Band gap
- CaCd2P2: 1.58 eV
- palladium phosphide sulfide: 1.4 eV
- CuGe2P3: 0.9 eV
- GaP0.5As0.5: 2.03 eV
- CeFe4P12: 0.13 eV
- SnP2S6: 2.3 eV
- Cs5P5Se12: 2.17 eV
- NbPS: 0 eV
- BaSn(PO4)2: 3.65 eV
- protactinium (Pa): 0 eV